KPb2Br5 has a 4.12 eV band gap.

Consider potassium iodide, which has a band gap of around 6.2 eV.

For (K3I)SmB12(GaS4)3, Eg = 2.35 eV.

K(NiSe)2 is a metal, with no band gap.